Measured properties

composition	unit cell (lab-measured)
La3Sn4 (Cmcm)	a = 4.514 Å, b = 11.904 Å, c = 15.838 Å
FeSeO3F (P21/c, 293 K)	a = 4.956 Å
Sn2Bi2Te5 (P-3m1, powder)	a = 4.415 Å, c = 17.635 Å
C6H5O2N2I (P-1, 150 K)	12.03 Å³ per atom
Cu2OSeO3 (P213, powder, cubic)	a = 8.922 Å
CsAs3O8 (C2/c, 293 K)	14.53 Å³ per atom
Mn3Ag2P4O14 (P-1)	12.12 Å³ per atom
LaFeO3 (Pnma, powder, 295 K)	a = 5.56 Å, b = 7.851 Å, c = 5.555 Å
C12H15SSe2 (P-1, 100 K)	10.24 Å³ per atom
CrMnGaC (P63/mmc, film, 570 nm)	a = 2.908 Å, c = 12.552 Å
Zn0.94Pt1.06 (P4/mmm, nanostructure)	c = 3.474 Å
YVO4 (I41/a, powder)	a = 5.032 Å, c = 11.233 Å
Rb2SbCl3F2 (P-1)	26.12 Å³ per atom
Ge2RuC4Cl6O4 (P21/c)	22.58 Å³ per atom
ZnH6Cl2O3 (P-1, 254 K)	12.34 Å³ per atom
B13N2 (R-3m, polycrystal)	a = 5.458 Å, c = 12.253 Å
CsReBr4 (Pbca)	a = 10.141 Å, b = 12.625 Å, c = 12.953 Å, 34.55 Å³ per atom
GdC2 (I4/mmm)	a = 3.718 Å, c = 6.275 Å
Fe2.74Al0.10O4 (Fd-3m)	a = 8.373 Å
Co1.02Pt0.98 (P4/mmm, film)	c = 3.698 Å
KInTe2 (I4/mcm, 296 K)	a = 8.598 Å, c = 7.312 Å, 33.78 Å³ per atom
TaTl3S4 (I-43m)	a = 7.67 Å, 28.20 Å³ per atom
Co3PdN (Pm-3m, film)	a = 3.806 Å
CaB2H12O10 (P2/c)	8.27 Å³ per atom